BaTi(PO4)2 is characterized by a band gap of 3.8 eV.

BaTa2V2O11 is a semiconductor with a band gap of 2.36 eV.

The conduction band of Ba2DySbO6 lies around 4.52 eV above its valence band.

The valence and conduction bands of Ba2Mn2Sb2O are separated by 0.59 eV.